Measured properties

- LaMnO3 (Pnma, for Mn): ordered moment (measured) 3.87 μB
- NiTeO3 (Pnma, powder, for Ni, along b, 2.5 K): ordered moment (measured) 1.88 μB